Reported measurements

TmNi2B2C (I4/mmm, in the basal plane, 295 K) | measured | resistivity 49.8 μΩ cm
Ni2Si (Pnma, film, 295 K) | measured | resistivity 24 μΩ cm
Ca (Fm-3m, polycrystal, 293 K) | measured | resistivity 3.36 μΩ cm
PtSi (Pnma, film, 110 nm, orthorhombic, 295 K) | measured | resistivity 40 μΩ cm
LaSi2 (Imma, film, 295 K) | measured | resistivity 57 μΩ cm
Mo3Sb7 (Im-3m, cubic Ir3Ge7-type, 295 K) | measured | resistivity 160 μΩ cm
KOs2O6 (Fd-3m, 295 K) | measured | resistivity 300 μΩ cm
CrFeAs (P-62m, along c, 300 K) | measured | resistivity 320 μΩ cm
La (P63/mmc, polycrystal, 295 K) | measured | resistivity 61.5 μΩ cm
WSi2 (I4/mmm, alpha, tetragonal MoSi2-type, in the basal plane, 300 K) | measured | resistivity 14.3 μΩ cm
Ce3InO0.87 (Pm-3m, 298 K) | measured | resistivity 58 μΩ cm
SrFeO3 (Pm-3m, film, 25 nm, 295 K) | measured | resistivity 1000 μΩ cm
Ti3AlC2 (P63/mmc, 295 K) | measured | resistivity 39 μΩ cm
RuO2 (P42/mnm, 300 K) | measured | resistivity 36.1 μΩ cm
Cu (Fm-3m, polycrystal, 293 K) | measured | resistivity 1.678 μΩ cm
Ti (P63/mmc, polycrystal, 273 K) | measured | resistivity 39 μΩ cm
RhO2 (P42/mnm, film, 295 K) | measured | resistivity 80 μΩ cm
Ir2In8Se (P42/mnm, tetragonal, in the basal plane, 300 K) | measured | resistivity 270 μΩ cm
Sm(FeGe)2 (I4/mmm, in the basal plane, 295 K) | measured | resistivity 250 μΩ cm
CoSi2 (Fm-3m, film, 290 K) | measured | resistivity 15 μΩ cm
Hf3Ge2 (P4/mbm, polycrystal, 293 K) | measured | resistivity 110 μΩ cm
TaP (I41md, in the basal plane, 300 K) | measured | resistivity 77.98 μΩ cm
Pr(Sb3Ru)4 (Im-3, 300 K) | measured | resistivity 578 μΩ cm
PdGe (Pnma, film, 295 K) | measured | resistivity 30 μΩ cm
HfZrTaNbC4 (Fm-3m, 295 K) | measured | resistivity 80.9 μΩ cm
NdAl1.11Si0.89 (I41/amd, 298 K) | measured | resistivity 39 μΩ cm
Cd2Re2O7 (Fd-3m, 300 K) | measured | resistivity 406 μΩ cm
Rh0.808Fe0.192 (Fm-3m, 295 K) | measured | resistivity 39 μΩ cm
GdCo9Si4 (I4/mcm, polycrystal, 295 K) | measured | resistivity 108 μΩ cm
TaSiAs (P4/nmm, nanostructure, 620 nm, in the basal plane, 300 K) | measured | resistivity 310 μΩ cm
SrCr2As2 (I4/mmm, along c, 300 K) | measured | resistivity 430 μΩ cm
In (I4/mmm, 295 K) | measured | resistivity 8.8 μΩ cm